Bandgap
- CoB: 0 eV
- Co2Ge3Te3: 0.77 eV
- CoGa2O4: 3.55 eV
- CoC2(SN)2: 3.2 eV